Laboratory data

By experiment, one obtains for NaTi2BiO6 (Pm-3m) a melting point of 1564 K.

Measurements on PrScO3 (Pnma) yield a melting point of 2470 K.